Another example is Cu2BaGeS4, with a bandgap of around 2.49 eV. Ba2WO5 is a wide-gap material. Its bandgap is 3.9 eV. Ba2As2Se5 ($E_g$ = 1.45 eV) is a semiconductor. LiBa2GaS4 is a wide-gap material whose bandgap is 3.54 eV.